CeAl₂
Band gap: 0 eV

CeIrIn₅
Band gap: 0 eV

Ce₂SiS₅
Band gap: 2.34 eV

CeRh₂Si₂
Band gap: 0 eV

Ce₃Pt₃Sb₄
Band gap: 0.08 eV

CeSi₂
Band gap: 0 eV